For SrY2S4, the bandgap is about 3.1 eV. Cu2CdGeS0.8Se3.2 (Eg = 1.45 eV) is a semiconductor. Eg(europium sulphide (EuS)) = 1.65 eV. Take the bandgap of tantalum trisulfide to be 0.14 eV.